Band gap
- Sr₂SnSe₃F₂: 2.24 eV
- Sr₂WO₅: 4.0 eV
- Sr₂CaTeO₆: 3.75 eV
- Sr₂Sb₂O₇: 4.0 eV
- Ba0.35Sr0.65Si2: 1.15 eV
- Rh₄Sn₁₃Sr₃: 0 eV